Values from experiment

composition & method & value [1e-7 1/(GPa K)] \\
\hline
TiC (Fm-3m): Pressure derivative of the volumetric thermal expansion coefficient at constant temperature, from P-V-T data up to 8.1 GPa and 1273 K (negative: expansion falls under compression) & experiment & -3.62 \\